The band gap of Xe is approximately 9.3 eV.

CuWO₄ is a semiconductor with a band gap of around 2.3 eV.

For Cs2WO1.3Cl4.7, Eg = 1.35 eV.

NaBiMoWO₈ is a wide-gap material whose band gap is 3.24 eV.

The band gap of KGd(WO₄)₂ is around 4.3 eV.

WP is a metallic conductor, and has no band gap.

The band gap in AgIn(WO₄)₂ amounts to approximately 3.12 eV.

Ba0.75Sr1.25ZnWO6 has a 3.58 eV band gap.

Take the band gap of Ba1.25Sr0.75ZnWO6 to be approximately 3.34 eV.

How wide is the band gap in Zn₃WN₄? It's 4.0 eV.